Laboratory data

Measurements on NaBr (Fm-3m, 300 K) yield an elastic constant C12 of 10.01 GPa.